Ba0.4Sr0.6Nb2O6 is a wide-gap material with a band gap of approximately 3.35 eV.

Nb2GeC is metallic, so its band gap is 0 eV.